Ta2Ge has no forbidden gap: it is a metal.

Cu1.97Zn0.98Ge0.09Si0.93Se4 ($E_g$ = 2.04 eV) is a semiconductor.